Task: give the experimental result for Ta (Im-3m, 300 K).
Answer: elastic constant C11 260.9 GPa

Q: What elastic constant C11 has been measured for Ni (Fm-3m, 0 K)?
A: 261.2 GPa.

Q: What elastic constant C11 has been measured for BaF2 (Fm-3m, 298 K)?
A: 92.08 GPa.

Task: give the experimental result for Al (Fm-3m, 300 K).
Answer: elastic constant C11 106.8 GPa

Task: give the experimental result for EuTi0.95Nb0.05O3 (Pm-3m, cubic perovskite, 370 K).
Answer: elastic constant C11 316.1 GPa

Q: What elastic constant C11 has been measured for K (Im-3m)?
A: 3.71 GPa.

Task: give the experimental result for SrF2 (Fm-3m).
Answer: elastic constant C11 124 GPa

Q: What elastic constant C11 has been measured for TiO2 (P42/mnm)?
A: 269 GPa.

Task: give the experimental result for LiNbO3 (R3c, trigonal ferroelectric, point group 3m, 298 K).
Answer: elastic constant C11 192 GPa

Q: What elastic constant C11 has been measured for Fe0.71Ni0.29 (Fm-3m)?
A: 152.6 GPa.

Task: give the experimental result for ZnAu (Pm-3m).
Answer: elastic constant C11 141.8 GPa

Task: give the experimental result for TiN (Fm-3m, film).
Answer: elastic constant C11 625 GPa